Values from experiment

LaSbSe (P21/c, monoclinic distorted variant of the ZrSiS-type structure, 300 K) | experimental | unit cell a = 4.251 Å, b = 18.434 Å, c = 6.015 Å
BaCaGa4O8 (Imm2, 293 K) | experimental | unit cell a = 8.254 Å, b = 9.208 Å, c = 5.161 Å, 14.01 Å³ per atom
Sm3S4 (I-43d) | experimental | unit cell a = 8.56 Å, 22.40 Å³ per atom
C12H10BrI3N2Pb (P21/c, 293 K) | experimental | unit cell 15.55 Å³ per atom
Y2CuO4 (I4/mmm, powder) | experimental | unit cell a = 3.86 Å, c = 11.72 Å
CaSiN2 (Pbca, 150 K) | experimental | unit cell a = 5.123 Å, b = 10.207 Å, c = 14.823 Å, 12.11 Å³ per atom
FeNiSi (Pnma, powder) | experimental | unit cell b = 3.753 Å
Fe3O4 (Fd-3m) | experimental | unit cell a = 8.397 Å, 10.57 Å³ per atom
Na4P4H2O13 (P212121) | experimental | unit cell a = 6.291 Å, b = 13.475 Å, c = 13.654 Å, 12.58 Å³ per atom
Fe2Co (Im-3m) | experimental | unit cell a = 2.869 Å
Co2B (I4/mcm, nanostructure, 293 K) | experimental | unit cell a = 5.013 Å, c = 4.208 Å
CaZrO3 (Pnma) | experimental | unit cell a = 5.761 Å, b = 8.021 Å, c = 5.594 Å
EuCd2Sb2 (P-3m1, trigonal layered, CaAl2Si2 type, 300 K) | experimental | unit cell a = 4.703 Å, c = 7.727 Å
K2NaMoF6 (Fm-3m, powder) | experimental | unit cell a = 8.5 Å
La0.9Y0.1TaO4 (P21/c) | experimental | unit cell a = 7.63 Å, b = 5.557 Å, c = 7.797 Å
C7H6CuN5 (P21, 296 K) | experimental | unit cell 10.72 Å³ per atom
Mn2As2O7 (C2/m, 295 K) | experimental | unit cell 12.57 Å³ per atom
Li2SnSe3 (Cc, 173 K) | experimental | unit cell 25.08 Å³ per atom
BaZr0.8649Rh0.1351O3 (Pm-3m) | experimental | unit cell a = 4.162 Å
Ca0.68Y0.32F2.32 (Fm-3m, 293 K) | experimental | unit cell a = 5.528 Å
ReO3 (Pm-3m, powder, cubic DO9 perovskite-like, 12 K) | experimental | unit cell a = 3.75 Å
Cs3HSe2O8 (P21/m) | experimental | unit cell 18.91 Å³ per atom
NaCoO2 (R-3m, powder, rhombohedral layered, hexagonal setting, 300 K) | experimental | unit cell a = 2.888 Å, c = 15.599 Å
K2CdO2 (Pbcn) | experimental | unit cell a = 10.089 Å, b = 6.186 Å, c = 6.152 Å, 19.20 Å³ per atom
ZnCr2O4 (Fd-3m, nanostructure, 295 K) | experimental | unit cell a = 8.339 Å
ThCu2P2 (P-3m1) | experimental | unit cell a = 4.028 Å, c = 6.469 Å
Cs2NbCl5O (Fm-3m) | experimental | unit cell a = 10.24 Å
MoN0.86 (Fm-3m, film, 49 nm) | experimental | unit cell a = 4.184 Å
GdBi2ClO4 (P4/mmm) | experimental | unit cell a = 3.876 Å, c = 8.922 Å, 16.75 Å³ per atom
TiFe2 (P63/mmc) | experimental | unit cell a = 4.796 Å, c = 7.833 Å, 13.00 Å³ per atom
Pt5Se4 (P21/c) | experimental | unit cell a = 6.577 Å, b = 4.61 Å, c = 11.122 Å
K2IrCl6 (Fm-3m, 80 K) | experimental | unit cell a = 9.679 Å